Reported measurements

- MgSiO3 (P21/c): unit cell (experimental) 10.39 Å³ per atom
- SbSeI (Pnma, nanostructure): unit cell (experimental) a = 8.686 Å
- Tl4CdI6 (P4/mnc): unit cell (experimental) a = 9.222 Å, c = 9.603 Å, 37.12 Å³ per atom
- NdSF (P4/nmm): unit cell (experimental) a = 3.933 Å, c = 6.908 Å
- Ti3AlN (Pm-3m, powder): unit cell (experimental) a = 4.112 Å
- EuAl3Pb2O8 (Pn-3m): unit cell (experimental) a = 9.458 Å, 15.11 Å³ per atom
- MnPH6NO5 (Pmn21, 21 K): unit cell (experimental) a = 5.714 Å, b = 8.825 Å, c = 4.876 Å, 8.78 Å³ per atom
- Nb2P4O15 (P-1): unit cell (experimental) 13.70 Å³ per atom
- LiNbO3 (R3c, powder): unit cell (experimental) a = 5.148 Å, c = 13.848 Å
- Na7Al3O8 (P-1): unit cell (experimental) a = 7.972 Å, b = 5.851 Å, c = 11.272 Å
- Gd2FeCoO6 (Pnma): unit cell (experimental) a = 5.507 Å, b = 7.561 Å
- La2O3 (Ia-3, powder): unit cell (experimental) a = 11.4 Å
- UNiSi2 (Cmcm, powder, orthorhombic, CeNiSi2-type): unit cell (experimental) a = 4.01 Å, b = 16.099 Å, c = 4.009 Å
- Nd3S4 (I-43d): unit cell (experimental) a = 8.525 Å, 22.13 Å³ per atom
- La0.6Bi0.4FeO3 (Pnma): unit cell (experimental) a = 5.57 Å, b = 7.861 Å, c = 5.554 Å
- KH6C3PO7 (P212121, 297 K): unit cell (experimental) a = 7.349 Å, b = 7.535 Å, c = 14.539 Å, 11.18 Å³ per atom
- Bi2Rh3Se2 (C2/m, powder, 295 K): unit cell (experimental) a = 11.413 Å, b = 8.368 Å
- Mg0.6Mn1.4SiO4 (Pnma): unit cell (experimental) a = 10.524 Å, b = 6.179 Å, c = 4.839 Å
- CsUTe6 (Pnma, 113 K): unit cell (experimental) a = 30.801 Å, b = 8.143 Å, c = 9.174 Å
- CsHCN2O2 (P21/c, 293 K): unit cell (experimental) 16.50 Å³ per atom
- ScBO3 (R-3c, powder): unit cell (experimental) a = 4.754 Å, c = 15.277 Å
- MgTi (Im-3m): unit cell (experimental) a = 3.42 Å
- NiH8C4N3ClO4 (P212121, 293 K): unit cell (experimental) a = 8.357 Å, b = 9.043 Å, c = 12.055 Å, 10.85 Å³ per atom
- AgYMo2O8 (I-4): unit cell (experimental) a = 5.214 Å, c = 11.44 Å
- TlCdF3 (Pm-3m): unit cell (experimental) a = 4.395 Å
- La2SO6 (C2/c): unit cell (experimental) a = 14.362 Å, b = 4.288 Å, c = 8.391 Å
- H5C5NO3 (P21/c, 293 K): unit cell (experimental) 10.02 Å³ per atom
- Fe2P (P-62m, 85 K): unit cell (experimental) a = 5.877 Å, c = 3.437 Å, 11.42 Å³ per atom
- Na4UO5 (I4/m, 295 K): unit cell (experimental) c = 4.633 Å
- MgCO3 (R-3c): unit cell (experimental) a = 4.637 Å, c = 15.023 Å, 9.32 Å³ per atom
- C15H24CrN3 (R3, 293 K): unit cell (experimental) a = 13.722 Å, c = 7.195 Å, 9.09 Å³ per atom
- Ba0.45Cs0.55Fe2Se3 (Cmcm, 300 K): unit cell (experimental) a = 9.408 Å, b = 11.834 Å, c = 5.641 Å